| Compound | $E_g$ (eV) |
|---|---|
| Ag₈SiSe₆ | 0.97 |
| AgAlSe₂ | 2.55 |
| Bi2Te2.1Se0.9 | 0.33 |
| GePb₄Se₅ | 0.35 |